PdSn2 is a metal, with no bandgap. SnS1.6Se0.4 is a semiconductor with a bandgap of about 1.9 eV. LiLa3SnS7 is a semiconductor with a bandgap of around 2.4 eV. For MgSrSnSe4, the bandgap is 1.8 eV.